LaRhIn5 has a band gap of 0 eV. It is a metal.

For HgIn2Se4, the band gap is 1.45 eV.

In(OH)3 exhibits a band gap of 5.15 eV.

In2Te3 is known to have a band gap of 1.0 eV.

Ga0.877In0.123As0.112Sb0.888 is characterized by a band gap of around 0.58 eV.

The conduction band of CuIn3Se5 lies 1.21 eV above its valence band.